The band gap of Be22Mo is 0 eV, as it is metallic.

With a band gap of 8.23 eV, CsBe2BO3F2 is an insulator.

FeBe2 has no band gap: it is a metal.

The accepted value for the band gap of BeO is about 10.6 eV.